## NiO (R-3m, film): Cubic (rock-salt cell) lattice constant of an annealed NiO film with 2.4 at.% Nb (about 4.8% of the cations); larger than the 4.1665 A of the undoped film made alike
Lab-measured results
value: 4.1775 A